PbHg3Ti4O12 exhibits a bandgap of 2.12 eV. PbSbO2I exhibits a bandgap of about 2.48 eV. Pb3.0SBr2.6I1.5 has a bandgap of 2.33 eV. PbGeS3's bandgap is about 2.57 eV.